TiO2 (rutile) is a semiconductor. Its bandgap is around 3.0 eV. NiOOH has a 1.75 eV bandgap. Li2ZrTeO6 (Eg = 4.06 eV) is a wide-gap material. Sr2CuO3 is known to have a bandgap of 1.5 eV.